With a band gap of approximately 0.62 eV, BiTeBr is a semiconductor.

It takes about 0.22 eV to lift an electron across the band gap of BiBr.